Values from experiment

## SnCl2 (Pnma, film)
Measured results
ionisation energy: 6.6 eV

## GaSe (P-6m2)
Measured results
ionisation energy: 5.4 eV

## Zn1.12Sn0.88N2 (P63mc)
Measured results
ionisation energy: 5.6 eV

## Ta3N5 (Cmcm, nanostructure, orthorhombic)
Measured results
ionisation energy: 6.2 eV

## CuInS2 (I-42d, film, chalcopyrite)
Measured results
ionisation energy: 5.4 eV

## Cs2AgBiBr6 (Fm-3m, film, cubic double perovskite (elpasolite))
Measured results
ionisation energy: 6.2 eV

## CeO2 (Fm-3m, film, (111) face)
Measured results
ionisation energy: 7.7 eV